Table 5. Bandgap of some solids
Material	E_g (eV)
Cs₂ZnGe₃Te₈	1.07
Co0.6Zn0.4Fe2O4	1.32
HfZn₂	0
AuZn₃	0
ZnEuGeS₄	2.26
zinc disulfide	2.7